Table 1. Band gap of some solids
Material	Eg (eV)
ytterbium nickel borocarbide (YbNi2B2C)	0
ZnYb2S4	2.5
Lu0.5Yb0.5VO4	3.66
YbFe2Al10	0
Zn3In2S6	2.81
Cu2ZnSn0.5Ge0.5S4	1.94